BiSBr's gap is about 1.88 eV.

LaPdBi is known to have a gap of 0.05 eV.

Rh3Bi14 is metallic, so its gap is 0 eV.

AgBi is a metal ($E_g$ = 0 eV).